The band gap in beryllium selenide (BeSe) amounts to around 4.2 eV. Consider beryllium orthosilicate, which has a band gap of about 8.5 eV. FeBe2 has a band gap of 0 eV. It is a metal. Nb3Be is a metal, with no band gap. Be22W has a band gap of 0 eV. It is a metal. ReBe22 has a band gap of 0 eV. It is a metal. What is the band gap of RuBe2? It has none, as it is a metal. Nb3Be2 is a metallic conductor, and has no band gap. The valence and conduction bands of Cu2BaGeSe4 are separated by 1.88 eV. What is the band gap of BaCo2As2? It has none, as it is a metal.